The band gap in ZnSc2S4 amounts to approximately 2.1 eV.

The valence and conduction bands of K2Au2SnS4 are separated by 2.78 eV.

Thallous sulfide (Tl2S) is a semiconductor whose band gap is 1.2 eV.

The conduction band of KThCuS3 lies 2.95 eV above its valence band.

The band gap of silver thiogallate is 2.7 eV.

In4S5 possesses a band gap of approximately 0.9 eV.

E_g(Cu2MnGeS4) = 2.21 eV.

For cobalt phosphosulfide (CoPS), the band gap is 0.4 eV.

It takes 1.62 eV to lift an electron across the band gap of Cu3GdS3.

The band gap of Ba2Hf0.96Zr1.04S6 is around 1.92 eV.